Eg(Bi2Te2Se) = 0.3 eV.

CsCdCeSe3 has a 2.4 eV band gap.

The band gap of Cu2HgSnSe4 is around 0.17 eV.

Ba2As2Se5 exhibits a band gap of 1.45 eV.

Going from Cu3PSe4 to CsCe2CuSe4, the band gap rises from 1.35 eV to 1.55 eV.